Laboratory data

## LiO4SiY (P21/c)
Measured results
Ce3+ Stokes shift: 0.44 eV

## Lu2Si2O7 (C2/m)
Measured results
Ce3+ Stokes shift: 0.29 eV